What is the band gap of CoCr₂O₄? It is 2.5 eV.

For CoSn₃, the band gap is zero.